Hexaindium heptasulfide (In6S7) is a semiconductor with an energy gap of 0.64 eV. Li2ZnSnS4 has a 2.87 eV energy gap. For Hg3AsS4Cl, $E_g$ = 2.41 eV. KCeSiS4 is a semiconductor with an energy gap of approximately 2.68 eV. For KBi3S5, the energy gap is 1.26 eV. Li2ZnSiS4 is a wide-gap material with an energy gap of around 3.9 eV. Mercury(II) sulfate is a wide-gap material. Its energy gap is 4.13 eV. For thallium indium disulfide, $E_g$ = 2.2 eV. For Pb2As2S5, the energy gap is about 1.64 eV. What is the energy gap of iron germanium sulfide? It is around 1.36 eV.